The band gap of CsPb2Br5 (3.4 eV) is narrower than that of CsYSiS4 (3.8 eV).

What is the band gap of CsGaS3? It is about 2.78 eV.

The conduction band of Cs2ZnSn3Se8 lies about 2.12 eV above its valence band.